With a band gap of approximately 6.69 eV, yttrium monosilicate is an insulator.

What is the band gap of LiGaSiS4? It is 4.11 eV.

Rhenium disilicide (ReSi2) is known to have a band gap of 0.13 eV.

What is the band gap of manganese silicon nitride (MnSiN2)? It is approximately 3.5 eV.

AgGaSiSe4 is known to have a band gap of 2.63 eV.

SiHO0.14 exhibits a band gap of 2.47 eV.

The band gap of W5SiB2 is 0 eV, as it is metallic.

Cerium disilicide is a metal (E_g = 0 eV).

What is the band gap of Fe5SiB2? It has none, as it is a metal.

The conduction band of Li2CdSiS4 lies 3.76 eV above its valence band.